Consider Tl₂Sn(AsS₃)₂, which has a band gap of approximately 1.68 eV.

For Tl₂TeI₆, the band gap is 1.47 eV.

CuTlTe₂ is a semiconductor whose band gap is about 0.9 eV.

Ca0.98Mg0.02TiO3 possesses a band gap of 3.44 eV.